Values from experiment

By experiment, one obtains for Co3V2O8 (Cmce) a unit cell of a = 6.03 Å, b = 11.486 Å, c = 8.312 Å.
By experiment, one obtains for KPrPdO3 (C2/m, 294 K) a unit cell of 15.59 Å³ per atom.